The energy gap is 0 eV for HfB2 and 1.3 eV for NaHfCuSe3.